LaS0.513Se0.487F possesses an energy gap of 2.35 eV.

The energy gap of Hg3AsSe4Br is 2.1 eV.

Tl2SiSe3 is known to have an energy gap of 2.1 eV.

CuIn5Se8 possesses an energy gap of approximately 1.32 eV.